| Compound | E_g (eV) |
|---|---|
| Ge0.8Si0.2 | 0.86 |
| LaCo₉Si₄ | 0 |
| CuBaSiTe₃ | 1.65 |
| NdPt₃Si | 0 |
| Fe₂SiS₄ | 1.54 |
| Na₃Si₁₇ | 0 |
| Li₂BaSiSe₄ | 2.47 |
| SiB₃ | 2.0 |
| IrSi₃ | 0 |
| Mg0.457Mn0.543SiN2 | 3.6 |